How wide is the band gap in Cu3HoS3? It's about 1.65 eV. CaGa2S4 exhibits a band gap of 4.2 eV. The band gap in BaAu2S2 amounts to about 2.49 eV. How wide is the band gap in SnS1.2Se0.8? It's 1.71 eV. For As4S4, $E_g$ = 2.5 eV. What is the band gap of ZnCaOS? It is 3.7 eV.